Sr2SnS5 is a semiconductor whose band gap is 2.38 eV. The accepted value for the band gap of CsInSn2Se6 is around 1.78 eV. AlSnBO4 is a wide-gap material whose band gap is approximately 3.73 eV. How wide is the band gap in SnSe? It's 0.9 eV. Na4SnS4 is a wide-gap material whose band gap is 3.25 eV. Cu1.95Zn1.1Sn0.96Se4 ($E_g$ = 1.01 eV) is a semiconductor.